LaNi2Cu3
Band gap: 0 eV

U3Ni3Sb4
Band gap: 0.27 eV

NiAl3
Band gap: 0 eV

LiNiPO4
Band gap: 5.1 eV

UNi2Ga
Band gap: 0 eV

AlNiU
Band gap: 0 eV